Titanium oxybromide has a 1.65 eV band gap. Chromium sulfur bromide exhibits a band gap of around 1.5 eV. It takes around 3.14 eV to lift an electron across the band gap of Rb2SnBr3Cl3. Consider Cs2SnCl2.68Br3.32, which has a band gap of 3.55 eV. Ca4Bi6O13 is a semiconductor. Its band gap is around 2.82 eV. Calcium bismuth titanate (CaBi4Ti4O15) has a band gap of approximately 3.36 eV. Cs3Bi1.2Sb0.8Br9 possesses a band gap of approximately 2.47 eV. The accepted value for the band gap of bismuth disulfide (BiS2) is around 1.1 eV. The band gap of bismuth oxyfluoride is about 3.6 eV. The band gap of Au2Bi is 0 eV, as it is metallic.